{"formula": "SrGa4 (I4/mmm)", "source": "measured", "unit cell": "a = 4.44 Å, c = 10.75 Å, 21.19 Å³ per atom"}
{"formula": "H2C3S2 (P21/c, 150 K)", "source": "measured", "unit cell": "13.96 Å³ per atom"}
{"formula": "H2C2O (Pca21, 293 K)", "source": "measured", "unit cell": "a = 7.134 Å, b = 12.152 Å, c = 13.304 Å, 9.61 Å³ per atom"}
{"formula": "PH3O4 (P212121, 295 K)", "source": "measured", "unit cell": "a = 4.633 Å, b = 8.517 Å, c = 14.432 Å, 8.90 Å³ per atom"}
{"formula": "TiFeO3 (R-3, powder)", "source": "measured", "unit cell": "a = 5.086 Å, c = 14.077 Å"}
{"formula": "CoGe (P213, powder, cubic B20 (FeSi type), 300 K)", "source": "measured", "unit cell": "a = 4.639 Å"}
{"formula": "SmInAg2 (Fm-3m)", "source": "measured", "unit cell": "a = 7.001 Å, 21.45 Å³ per atom"}
{"formula": "BaCuB2O5 (C2)", "source": "measured", "unit cell": "a = 6.485 Å, b = 9.165 Å, c = 3.971 Å"}
{"formula": "Mn3Cr2Ge3O12 (Ia-3d, 293 K)", "source": "measured", "unit cell": "a = 12 Å, 10.80 Å³ per atom"}
{"formula": "LaNb0.9Sb0.1O4 (C2/c, 293 K)", "source": "measured", "unit cell": "c = 5.223 Å"}
{"formula": "Ge2H10C6O7 (C2/c, 296 K)", "source": "measured", "unit cell": "10.00 Å³ per atom"}
{"formula": "Re0.70W0.30B2 (P63/mmc)", "source": "measured", "unit cell": "a = 2.905 Å, c = 7.557 Å"}
{"formula": "TiS2 (P-3m1)", "source": "measured", "unit cell": "a = 3.397 Å, c = 5.691 Å, 18.96 Å³ per atom"}
{"formula": "Ca2IrO4 (P-62m)", "source": "measured", "unit cell": "a = 9.423 Å, c = 3.195 Å, 11.70 Å³ per atom"}
{"formula": "Y2SiO5 (C2/c)", "source": "measured", "unit cell": "13.32 Å³ per atom"}
{"formula": "Co0.8Zn0.2Fe2O4 (Fd-3m)", "source": "measured", "unit cell": "a = 8.4 Å"}
{"formula": "WO3 (P21/c, monoclinic P21/n, 300 K)", "source": "measured", "unit cell": "b = 7.56 Å"}
{"formula": "Pb10(PO4)6(OH)2 (P63/m, powder, hexagonal apatite)", "source": "measured", "unit cell": "a = 9.883 Å, c = 7.441 Å"}
{"formula": "Li3InP2 (I41/acd)", "source": "measured", "unit cell": "a = 12.007 Å, c = 23.916 Å"}
{"formula": "C (P63/mmc, monolayer, graphene, 300 K)", "source": "measured", "unit cell": "a = 2.455 Å"}
{"formula": "La2MnCoO6 (P21/c, polycrystal, 295 K)", "source": "measured", "unit cell": "a = 5.526 Å, b = 5.485 Å"}
{"formula": "Na2Ir0.9Ru0.1O3 (C2/m)", "source": "measured", "unit cell": "a = 5.39 Å, b = 9.34 Å, c = 5.63 Å"}
{"formula": "ErPO4 (I41/amd)", "source": "measured", "unit cell": "a = 6.851 Å, c = 5.997 Å, 11.73 Å³ per atom"}
{"formula": "C6H7O3F (P21, 150 K)", "source": "measured", "unit cell": "8.79 Å³ per atom"}